It takes about 2.54 eV to lift an electron across the forbidden gap of Bi12O15Cl6. GdBi2ClO4 possesses a forbidden gap of about 2.34 eV. The valence and conduction bands of bismuth tantalate (BiTaO4) are separated by around 2.7 eV. The forbidden gap of Ba2TbBiO6 is about 0.92 eV. The accepted value for the forbidden gap of bismuth calcium niobate (CaBi2Nb2O9) is around 3.46 eV. Bi2YO4Cl ($E_g$ = 2.5 eV) is a semiconductor.